$E_g$(Zr0.2Ti0.8S3) = 1.19 eV.

What is the band gap of ZrGe? It has none, as it is a metal.

ZrRhSi has a band gap of 0 eV. It is a metal.

NiZr is a metal ($E_g$ = 0 eV).